Cesium triiodogermanate (CsGeI₃) is known to have a band gap of approximately 1.6 eV. Lutetium(III) iodide (LuI₃) is a wide-gap material whose band gap is 4.2 eV. Consider BaNbO(IO₃)₅, which has a band gap of 3.64 eV. What is the band gap of LiIn(IO₃)₄? It is 4.27 eV.